Hf3Ge2 has no bandgap: it is a metal.

The bandgap is 3.5 eV in HfNCl, against 2.85 eV in SmHfO2N.

The bandgap in HfNiSn amounts to approximately 0.49 eV.

For HfS2, the bandgap is 1.96 eV.

Consider Nd2Hf2O7, which has a bandgap of 5.0 eV.

What is the bandgap of K4Hf3Se14? It is about 2.02 eV.

Consider Ba2Hf0.96Zr1.04S6, which has a bandgap of 1.92 eV.

CsHfCuS3 exhibits a bandgap of 1.7 eV.

HfV2 is a metal (Eg = 0 eV).